For Nb5Sb4, the forbidden gap is zero. With a forbidden gap of about 0.82 eV, Mg3Sb2 is a semiconductor. ZnSb2O6 is a wide-gap material with a forbidden gap of around 3.38 eV. NaSbS2 is a semiconductor whose forbidden gap is around 1.73 eV. What is the forbidden gap of La2Sb? It has none, as it is a metal. Consider EuZn2Sb2, which has a forbidden gap of approximately 0.45 eV.